It takes 1.08 eV to lift an electron across the band gap of Tl2Sn(AsSe3)2.

Ga2SnTa5 is a metallic conductor, and has no band gap.

For Nd2Sn2O7, the band gap is around 3.5 eV.

How wide is the band gap in CdSnP2? It's around 1.17 eV.

RbSn2Br5 is a wide-gap material. Its band gap is about 3.08 eV.

CsInSn2Se6 is a semiconductor. Its band gap is 1.78 eV.

What is the band gap of Cu2MgSn3S8? It is 1.65 eV.

SrNiSn3 is a metallic conductor, and has no band gap.

SnSe0.67S0.3I0.03 is characterized by a band gap of about 0.97 eV.

The conduction band of SiSn2S4 lies 2.0 eV above its valence band.